Take the forbidden gap of CuAl0.75Ga0.25O2 to be about 3.17 eV.

The forbidden gap of Cu2SiS3 is 2.56 eV.

For Cu2CdGeS1.6Se2.4, Eg = 1.61 eV.

Cu3AsSe4 (I-42m) has a forbidden gap of approximately 0.88 eV.

CuAlBr2Cl2 has a forbidden gap of around 4.39 eV.

CuGa3Se5 (Eg = 1.82 eV) is a semiconductor.